The forbidden gap in Sr2ZnCu2(SeO)2 amounts to 2.16 eV.

The forbidden gap of SrLaCuS3 is 1.86 eV.